| Material | Gap (eV) |
|---|---|
| HgSb4S8 | 1.68 |
| Dy3GaS6 | 2.8 |
| S | 2.6 |
| Na6CdS4 | 2.92 |
| AgYSiS4 | 3.18 |
| Rb6Ta4S25 | 2.35 |
| Er3GaS6 | 3.08 |
| BiSCl | 1.89 |
| CuLaPbS3 | 1.5 |
| AsSBr | 2.5 |